E_g(CdP₂) = 2.02 eV.

Cu2CdGeS3.2Se0.8 is characterized by a band gap of 1.88 eV.

Another example is Eu(CdP)₂, with a band gap of around 1.23 eV.

The valence and conduction bands of CeCd₃P₃ are separated by 0.75 eV.

E_g(EuCdGeSe₄) = 2.25 eV.

CdSb is characterized by a band gap of approximately 0.45 eV.

Cu2CdGeS0.8Se3.2 exhibits a band gap of 1.45 eV.

Cd0.37Zn0.63Se possesses a band gap of 2.23 eV.

Cd3As1.32P0.68 is a narrow-gap material whose band gap is about 0.23 eV.

Take the band gap of CdTe to be 1.48 eV.